Pr₂TeO₂ is a semiconductor whose band gap is approximately 2.6 eV.

Gadolinium manganite (GdMnO₃) and potassium bismuthate (KBiO₃) have band gaps of 1.2 and 2.04 eV, respectively.

$E_g$(Lu0.5Pr0.5VO4) = 3.21 eV.

Ce₂TeO₂ ($E_g$ = 2.1 eV) is a semiconductor.

Zn0.76Ga0.24N0.24O0.76 exhibits a band gap of 2.83 eV.